[experimental] BaF2 (Fm-3m, at 589.3 nm): Piezo-optic constant q44 at 589.3 nm: change of 1/n^2 for light polarised along the stress minus that across it, per unit uniaxial stress (tension positive), for stress along [111], or along [110] viewed along [001]: value = 1.06 1e-12 1/Pa